Laboratory data

composition & method & unit cell \\
\hline
NiSbS (P213) & experiment & a = 5.933 Å \\
CaCuSb (P63/mmc) & experiment & a = 4.451 Å, c = 8.146 Å, 23.29 Å³ per atom \\
Gd2SbO2 (I4/mmm, 293 K) & experiment & c = 13.277 Å \\
EuZnAsF (P4/nmm, powder) & experiment & a = 4.1 Å, c = 9.081 Å \\
ErS (Fm-3m, film) & experiment & a = 5.46 Å \\
Na2Yb2B2TeO10 (P21/c, 293 K) & experiment & 11.72 Å³ per atom \\
YAlNi0.5Cu0.5 (P-62m, 300 K) & experiment & a = 7.059 Å, c = 3.929 Å \\
Li2Fe(C2O4)2 (P21/c, powder, monoclinic, P21/n setting, 300 K) & experiment & a = 7.408 Å, b = 9.988 Å, c = 9.213 Å \\
Y2O3 (Ia-3, 295 K) & experiment & a = 10.604 Å, 14.90 Å³ per atom \\
C10H10OS (P-1, 293 K) & experiment & 10.63 Å³ per atom \\
KPHO3F (P21) & experiment & 14.00 Å³ per atom \\
LiTl (Pm-3m) & experiment & a = 3.438 Å, 20.32 Å³ per atom \\